Table 5. Band gap of some solids
Material	E_g (eV)
zinc(II) sulfide	3.67
NiTa3S6	0
KBa2SnS4Cl	2.3
tungsten disulphide (WS2)	1.35
PbSnS2	1.05
GaS0.37Se0.63	2.24